Measured properties

When C0.9975B0.0025 (Fd-3m, doped, diamond) is measured, the elastic constant C11 is 1050 GPa.
When GaP (F-43m) is measured, the elastic constant C11 is 140 GPa.
Researchers measured CaWO4 (I41/a, 1.5 K) and found that its elastic constant C11 is 152.3 GPa.
Researchers measured LaAg (Pm-3m, 270 K) and found that its elastic constant C11 is 60.3 GPa.
Researchers measured Eu3Fe5O12 (Ia-3d) and found that its elastic constant C11 is 251 GPa.
When CdF2 (Fm-3m) is measured, the elastic constant C11 is 182.7 GPa.
When Ca (Fm-3m) is measured, the elastic constant C11 is 27.8 GPa.
When TeO2 (P41212) is measured, the elastic constant C11 is 55.7 GPa.
Researchers measured Fe79.6Ga20.4 (Im-3m) and found that its elastic constant C11 is 182.3 GPa.
When Al0.286Ga0.714As (F-43m) is measured, the elastic constant C11 is 118.9 GPa.
When Fe0.394Ni0.606 (Fm-3m, 4 K) is measured, the elastic constant C11 is 228.6 GPa.
When BeAl2O4 (Pnma) is measured, the elastic constant C11 is 438.7 GPa.
Researchers measured Ba3CoSb2O9 (P63/mmc, 100 K) and found that its elastic constant C11 is 173 GPa.
When Au (Fm-3m, 300 K) is measured, the elastic constant C11 is 192.5 GPa.
Researchers measured MgZn2 (P63/mmc) and found that its elastic constant C11 is 107.2 GPa.
When LuNi2B2C (I4/mmm, 77 K) is measured, the elastic constant C11 is 293.9 GPa.
When H2 (P63/mmc, 13.2 K) is measured, the elastic constant C11 is 0.334 GPa.
Researchers measured AlHO2 (Pmn21) and found that its elastic constant C11 is 433.5 GPa.
When AuZn (Pm-3m) is measured, the elastic constant C11 is 147.4 GPa.
Researchers measured Mg2Ge (Fm-3m) and found that its elastic constant C11 is 117.9 GPa.
When Rb2SnBr6 (Fm-3m) is measured, the elastic constant C11 is 19 GPa.
Researchers measured CoPt3 (Pm-3m, L12 ordered (Cu3Au type), 300 K) and found that its elastic constant C11 is 297 GPa.
When MnSi (P213, cubic B20, 300 K) is measured, the elastic constant C11 is 316.5 GPa.
Researchers measured Ta (Im-3m, 300 K) and found that its elastic constant C11 is 260.9 GPa.